Values from experiment

- SmTlW2O8 (C2/c): unit cell (measured) 13.82 Å³ per atom
- Tl2HgSnS4 (I-42m): unit cell (measured) a = 7.859 Å, c = 6.7 Å
- V2CoO4 (Fd-3m, powder, 280 K): unit cell (measured) a = 8.4 Å
- ZnSeO4 (Cmcm, powder, 302 K): unit cell (measured) a = 5.511 Å, b = 8.11 Å, c = 6.585 Å
- Fe3.3Ge (P63/mmc): unit cell (measured) a = 5.176 Å, c = 4.222 Å
- LiMnPO4 (Pnma): unit cell (measured) a = 10.46 Å, b = 6.1 Å, c = 4.744 Å, 10.81 Å³ per atom
- CePdHg (P-62m): unit cell (measured) a = 7.728 Å, c = 3.953 Å
- Mn3As2H26S8N10 (C2/c, 153 K): unit cell (measured) 12.19 Å³ per atom
- LiH6BrO7 (P63mc, 296 K): unit cell (measured) a = 7.872 Å, c = 5.499 Å, 9.84 Å³ per atom
- Ce2CrN3 (Immm): unit cell (measured) b = 3.79 Å
- K3LuV2O8 (P-3m1, 293 K): unit cell (measured) a = 5.855 Å, c = 7.578 Å, 16.07 Å³ per atom
- CeAsO4 (P21/c): unit cell (measured) b = 7.177 Å
- CoH18CSeN7Cl2 (C2/m, 293 K): unit cell (measured) 9.90 Å³ per atom
- Pb3V2O8 (C2): unit cell (measured) a = 9.348 Å
- TlHgAs3S6 (P21/c): unit cell (measured) 24.63 Å³ per atom
- Li2WO4 (I41/amd): unit cell (measured) a = 11.954 Å, c = 8.41 Å, 10.73 Å³ per atom